| composition | value [MPa], experimental |
|---|---|
| C10H22 (P-1, 288.15 K): Pressure at which liquid n-decane freezes at 288.15 K, that is, the hydrostatic pressure that raises the crystal's melting point to 288.15 K | 240 |